WTe2 (Pmn21, nanostructure, 3 layers) by measurement -> in-plane stiffness 272 N/m